Cu2ZnSnS1.84Se2.16
Band-gap energy: 1.27 eV

SrCu₂O₂
Band-gap energy: 3.3 eV

Cu1.85Zn0.66Cd0.44SnS4.1
Band-gap energy: 1.41 eV

Cu₂O
Band-gap energy: 2.1 eV

Ba₂Cd₂Cu₂S₅
Band-gap energy: 2.21 eV

BaCu2Ge0.3Sn0.7Se4
Band-gap energy: 1.57 eV